What is the band gap of Ca₄Al₂O₆Fe₂As₂? It has none, as it is a metal. Cu₃AsSe₄ (I-42m) is a semiconductor. Its band gap is around 0.88 eV. EuFe₂As₂ is a metal (Eg = 0 eV). Li0.2Na0.8AsSe2 is known to have a band gap of 1.57 eV. NdOs₄As₁₂ is a metal (Eg = 0 eV). PtAs₂ is a semiconductor whose band gap is 0.5 eV.